Cd2Re2O7 (Fd-3m, powder, 295 K) by measurement -> linear thermal expansion coefficient 4.9 10⁻⁶/K
Fe3Si (Fm-3m, polycrystal, 273 K) by measurement -> linear thermal expansion coefficient 12 10⁻⁶/K
Mo0.286V0.714 (Im-3m, 293 to 1073 K) by measurement -> linear thermal expansion coefficient 9.03 10⁻⁶/K
KClO4 (Pnma, along c, 298 K) by measurement -> linear thermal expansion coefficient 43 10⁻⁶/K
Al1.99Fe0.01SiO5 (P-1, along b, 301 to 1273 K) by measurement -> linear thermal expansion coefficient 7.6 10⁻⁶/K
MgO (Fm-3m, 300 K) by measurement -> linear thermal expansion coefficient 10.5 10⁻⁶/K
CuIn5S8 (Fd-3m, 300 K) by measurement -> linear thermal expansion coefficient 10.3 10⁻⁶/K
In (I4/mmm, film, body-centred tetragonal, along c, 303 to 429 K) by measurement -> linear thermal expansion coefficient -42.8 10⁻⁶/K
Zr2Ni (I4/mcm, powder, 303 to 573 K) by measurement -> linear thermal expansion coefficient 16.3 10⁻⁶/K
YB6 (Pm-3m, 250 K) by measurement -> linear thermal expansion coefficient 6.1 10⁻⁶/K
Be2.91Li0.09Al1.94Fe0.06Na0.01Si6O18 (P6/mcc, along c, 298 to 1038 K) by measurement -> linear thermal expansion coefficient 1.168 10⁻⁶/K
Si3N4 (P31c, powder, along c, 293 to 1273 K) by measurement -> linear thermal expansion coefficient 3.12 10⁻⁶/K
UBe13 (Fm-3c, powder, NaZn13-type cubic, 300 K) by measurement -> linear thermal expansion coefficient 8.3 10⁻⁶/K
Tb (P63/mmc, polycrystal, 295 K) by measurement -> linear thermal expansion coefficient 10.3 10⁻⁶/K
Al1.977Fe0.028Si0.995O5 (Pnma, along b, 273 K) by measurement -> linear thermal expansion coefficient 4.2 10⁻⁶/K
KGd(WO4)2 (C2/c, powder, 298 to 773 K) by measurement -> linear thermal expansion coefficient 12.4 10⁻⁶/K
Ti5Si3 (P63/mcm, polycrystal, in the basal plane, 298 to 873 K) by measurement -> linear thermal expansion coefficient 5.98 10⁻⁶/K
TiB2 (P6/mmm, polycrystal, in the basal plane, 298 to 1023 K) by measurement -> linear thermal expansion coefficient 6.63 10⁻⁶/K
Ca5P3O12F (P63/m, powder, in the basal plane, 295 to 1173 K) by measurement -> linear thermal expansion coefficient 13.4 10⁻⁶/K
B6P (R-3m, powder, in the basal plane, 298 to 1280 K) by measurement -> linear thermal expansion coefficient 5.7 10⁻⁶/K
BaRuO3 (P63/mmc, 6-layer polytype, powder, 323 to 873 K) by measurement -> linear thermal expansion coefficient 13.7 10⁻⁶/K
Na24Si136 (Fd-3m, clathrate-II, 295 K) by measurement -> linear thermal expansion coefficient 7.3 10⁻⁶/K
U (Cmcm, polycrystal, 298 K) by measurement -> linear thermal expansion coefficient 13.9 10⁻⁶/K
TiAl(MoC)2 (P63/mmc, polycrystal, 98.3% dense, 350 to 1100 K) by measurement -> linear thermal expansion coefficient 9 10⁻⁶/K